BaHf0.365Zr0.635S3 (E_g = 1.89 eV) is a semiconductor.

What is the forbidden gap of Zr3Al3C5? It has none, as it is a metal.

For Hg3Zr, the forbidden gap is zero.

Zr2Ru3Si4 has no forbidden gap: it is a metal.

What is the forbidden gap of Pb3Zr5? It has none, as it is a metal.

Zn3Ta2O8 is a wide-gap material with a forbidden gap of 4.5 eV.